{"formula": "IrTe2 (P-3m1, 300 K): Fraction of the Ir 4f7/2 photoemission peak area that comes from a second, more positively charged Ir site, Ir(3+delta), in trigonal IrTe2 at 300 K under about 0.1% uniaxial tensile strain along the a axis ([11-20]). This site is absent in unstrained crystals at that temperature, so tension raises the fraction from zero", "source": "measured", "value [fraction of Ir 4f7/2 peak area]": 0.14}